BaHfN2 is a semiconductor. Its band gap is about 2.17 eV.

Going from Hf3Fe(CuS4)2 to CsHfCuSe3, the band gap rises from 0.22 eV to 1.2 eV.

It takes 0.22 eV to lift an electron across the band gap of Hf3Co(CuS4)2.